PdMn
Band-gap energy: 0 eV

polonium (Po)
Band-gap energy: 0 eV

PrOs4P12
Band-gap energy: 0 eV

PrLuSe3
Band-gap energy: 1.56 eV

CsZnPrTe3
Band-gap energy: 2.12 eV

PrNi5
Band-gap energy: 0 eV

PrO2
Band-gap energy: 2.0 eV

Pr4Se3O4
Band-gap energy: 1.87 eV

praseodymium chromite (PrCrO3)
Band-gap energy: 3.2 eV

PrTi2Al20
Band-gap energy: 0 eV